Gap
- Cs3Sb1.7Bi0.3Cl9: 2.85 eV
- HgBi2S4: 1.41 eV